Table 7. Band gap of some solids
Material	Eg (eV)
BaZnSnS4	3.25
Cd0.9482Zn0.0518Te	1.54
Ba3Zn6(TeO6)(Si2O7)2	4.4
ZnCd2Se3	1.99
ZnDy2S4	3.1
Ag0.25Zn0.75	0
BaZnBO3F	5.56
Zn5CdSe6	2.43
HfZn2	0
Ni3ZnN	0